Values from experiment

When BaCuSe2O6 (Pmn21) is measured, the unit cell is a = 13.353 Å, b = 5.247 Å, c = 8.981 Å, 15.73 Å³ per atom. Researchers measured Fe0.53Co0.47 (Im-3m) and found that its unit cell is a = 2.846 Å. Researchers measured VClO (Pmmn, powder) and found that its unit cell is a = 3.295 Å. Researchers measured AgH2C3N3O2 (P21/c, 120 K) and found that its unit cell is 11.56 Å³ per atom. Researchers measured C (Fd-3m, 283 K) and found that its unit cell is a = 3.567 Å, 5.67 Å³ per atom. Researchers measured Ba6Nd2Ti4O17 (P63/mmc) and found that its unit cell is a = 5.993 Å, c = 29.929 Å, 16.05 Å³ per atom. When In0.67Ga0.33As (F-43m) is measured, the unit cell is a = 5.926 Å. When K3B3H8O10 (Cmc21, 296 K) is measured, the unit cell is a = 13.806 Å, b = 7.91 Å, c = 9.093 Å, 10.34 Å³ per atom. Researchers measured In2Ir2O7 (Fd-3m, powder, 295 K) and found that its unit cell is a = 9.988 Å. When C3H6N6O5 (P21/c, 173 K) is measured, the unit cell is a = 10.165 Å, b = 7.812 Å, c = 9.959 Å. Researchers measured Ce0.5La0.5 (Fm-3m) and found that its unit cell is a = 5.242 Å. Researchers measured C6H20Cl6OS2Sn (Pa-3, cubic vacancy-ordered 0D perovskite) and found that its unit cell is a = 12.42 Å. Researchers measured Mn0.99Li0.01Te (P63/mmc, 290 K) and found that its unit cell is a = 4.136 Å, c = 6.708 Å. Researchers measured C8H8N2O3 (P-1, 130 K) and found that its unit cell is 9.53 Å³ per atom. When Ge (P63/mmc, nanostructure) is measured, the unit cell is a = 3.986 Å, c = 6.577 Å. When SiO2 (C2/c, 298 K) is measured, the unit cell is 12.67 Å³ per atom. Researchers measured K2ReF6 (P-3m1, 100 K) and found that its unit cell is a = 5.834 Å. When C10H8AgN3O2 (P2/c, 220 K) is measured, the unit cell is 10.35 Å³ per atom. Researchers measured NiC6O4N18H18Cl2 (P3, 298 K) and found that its unit cell is a = 9.326 Å, c = 6.082 Å, 9.35 Å³ per atom. Researchers measured UB4 (P4/mbm) and found that its unit cell is a = 7.075 Å, c = 3.979 Å, 9.96 Å³ per atom. When TiGe1.931Al0.069 (Fddd) is measured, the unit cell is a = 8.608 Å, b = 5.031 Å, c = 8.8 Å. Researchers measured Al2Te3BrO9 (Pca21, 100 K) and found that its unit cell is a = 15.78 Å, b = 6.882 Å, c = 8.204 Å, 14.85 Å³ per atom. When BaTl2Hg2 (P42/mnm, 293 K) is measured, the unit cell is a = 10.593 Å, c = 5.159 Å, 28.95 Å³ per atom. When CaH12CO9 (C2/c) is measured, the unit cell is 8.21 Å³ per atom.